| Compound | Eg (eV) |
|---|---|
| CdLa₂S₄ | 2.6 |
| LaCu₆ | 0 |
| LaN₅Si₃ | 4.5 |
| La₃Pd₄Si₄ | 0 |
| LaRu₂Si₂ | 0 |
| LaMg₂ | 0 |